Band gap
- C₄H₈N₂O₃: 4.95 eV
- CdHgC₄(SN)₄: 3.27 eV
- C₁₀H₈: 5.0 eV
- La₂C₂I₂: 0 eV
- C₁₄H₈S₂: 3.25 eV
- Sc₃CoC₄: 0 eV